LaNi has no band gap: it is a metal.

The conduction band of LaSbSe2O lies approximately 1.0 eV above its valence band.

For LaCu5, the band gap is zero.

LaTaO2N is a semiconductor with a band gap of 1.9 eV.